Table 2. Bandgap of some solids
Material	$E_g$ (eV)
CsCdTmTe3	2.01
UPt5	0
UIr3	0
U2Pt2In	0
Ni2SnU2	0
UPd2Si2	0
UCoGa	0
UPS	0
UAl3Ni2	0
UCu2Si2	0